Cesium cadmium trichloride (CsCdCl₃) is a wide-gap material with a band gap of 4.75 eV. The band gap in CsLa₂Ti₂NbO₁₀ amounts to about 3.85 eV. The accepted value for the band gap of Cs₂Sn₂S₆ is 2.44 eV. Cs₂MnP₂Se₆ is characterized by a band gap of 2.19 eV.